Ba2GdInSe5
Band gap: 2.24 eV

Cd0.45Mg0.55Se
Band gap: 2.82 eV

Mo4Ru2Se8
Band gap: 1.3 eV

K2Zn3Se4
Band gap: 3.0 eV